What is the band gap of NaSn0.5Mn0.5S2? It is 0.7 eV.

E_g(SnS1.6Se0.4) = 1.9 eV.

The valence and conduction bands of SnS1.7Se0.3 are separated by around 1.87 eV.

CsCuTeS3 is a semiconductor with a band gap of 2.15 eV.

For CsYbZnS3, the band gap is around 2.61 eV.

Zn5In2S8 has a band gap of around 2.84 eV.

For PbTe0.5Se0.35S0.15, the band gap is 0.33 eV.

Another example is Li2ZnSnS4, with a band gap of about 2.87 eV.

LiLa3SnS7 has a wider band gap (2.4 eV) than SnS0.83Se1.17 (1.53 eV).